LaS0.513Se0.487F is a semiconductor whose bandgap is about 2.35 eV.

Consider niobium dioxyfluoride (NbO2F), which has a bandgap of 3.2 eV.